Bandgap
- TaV2: 0 eV
- CoTa2: 0 eV
- LiNb0.11Ta0.89O3: 4.01 eV
- Mn4Ta2O9: 3.5 eV